KI possesses a band gap of 6.2 eV.

How wide is the band gap in AgI (wurtzite)? It's 3.0 eV.

It takes 1.84 eV to lift an electron across the band gap of SbSI.

Take the band gap of SbI₃ to be 2.3 eV.

RhI₃ has a 1.2 eV band gap.

The band gap of BiOI is 1.79 eV.

IrI₃ is a semiconductor. Its band gap is about 1.49 eV.

SnI₂'s band gap is about 2.4 eV.

The valence and conduction bands of Cs₂TiI₆ are separated by 1.02 eV.

The band gap of NaI is about 5.9 eV.